| Compound | $E_g$ (eV) |
|---|---|
| Ba3Sc2Ag2Se2O5 | 2.58 |
| Ag8GeS6 | 1.39 |